The bandgap is 0.78 eV for SnZr0.58Ti0.42Se3 and 0 eV for SbSn.